Cr₂AlC has no band gap: it is a metal. What is the band gap of Ga₂Mo₂C? It has none, as it is a metal. How wide is the band gap in SiC (α)? It's 3.0 eV. The conduction band of PbCO₃ lies approximately 4.4 eV above its valence band.